Measured properties

| compound | value [kcal/mol], experimental |
|---|---|
| HBO2 (Pnma, orthorhombic (III) to cubic (I), 298.15 K): HBO2(c,III) -> HBO2(c,I) | -3.63 |
| HBO2 (P21/c, monoclinic (II) to cubic (I), 298.15 K): HBO2(c,II) -> HBO2(c,I) | -2.33 |
| LaH2 (Fm-3m): Activation energy for hydrogen self-diffusion with 0.85 extra (interstitial) H per La, LaH2.85, much lower than near LaH2 (a transport barrier far from the dilute limit, not a formation energy) | 3 |
| CaSi2 (R-3m, 773 K): Enthalpy change when metastable tetragonal CaSi2 (alpha-ThSi2 type, I41/amd) reverts to rhombohedral CaSi2 (R-3m) at 500 degC and ambient pressure: H(R-3m) minus H(I41/amd), per mole of CaSi2. Negative means heat is released, so the rhombohedral form lies lower | -4.2 |
| InP (F-43m): Interaction parameter Omega of the InP-GaP solid solution at x = 0.5, with mixing enthalpy = Omega x(1-x) per mole of cation-anion pairs (positive means endothermic); indirect, from measured liquidus and solidus lines, first of four quoted determinations | 3.4 |
| GaP (F-43m): Interaction parameter Ω of GaP-GaAs solid solutions, with mixing enthalpy = Ω x(1-x) and positive meaning endothermic; one of four model-dependent literature fits to measured phase boundaries | 1.258 |
| BeO (P63mc): Enthalpy of the transition from wurtzite (alpha) BeO to tetragonal P42/mnm (beta) BeO at about 2107 °C, H(beta) minus H(alpha), per mole of BeO; positive means heat is absorbed on heating (printed as 56 ± 10 cal/g) | 1.3 |
| CaSi2 (R-3m): Approximate internal energy of transformation from rhombohedral CaSi2 (R-3m) to tetragonal CaSi2 (alpha-ThSi2 type, I41/amd): U(I41/amd) minus U(R-3m), per mole of CaSi2, from the measured pressure-temperature phase boundary and volume change. Positive means the tetragonal form lies higher | 4.9 |